Another example is thallium vanadium sulfide, with a band gap of 1.8 eV.

The conduction band of ScV0.2P0.8O4 lies 4.18 eV above its valence band.

VAl(TeO4)2 is a semiconductor with a band gap of about 2.9 eV.

Uranium rhodium germanium is a metal (Eg = 0 eV).